The band gap in iridium diselenide (IrSe2) amounts to around 1.0 eV.

UIr has a band gap of 0 eV. It is a metal.

GeIrZr is a metal, with no band gap.

Ti3Ir has no band gap: it is a metal.

What is the band gap of CeIrIn5? It has none, as it is a metal.

Ti4Ir2O is a metallic conductor, and has no band gap.